GdPt₃Si is a metal, with no band gap.

The band gap in Ba₂GdSbO₆ amounts to about 4.46 eV.

How wide is the band gap in CsGdZnS₃? It's 3.7 eV.

GdScS₃'s band gap is 2.1 eV.